| Compound | E_g (eV) |
|---|---|
| TlErP₂Se₆ | 2.13 |
| TlNi₂Se₂ | 0 |
| thallous sulfide (Tl₂S) | 1.2 |
| InTl | 0 |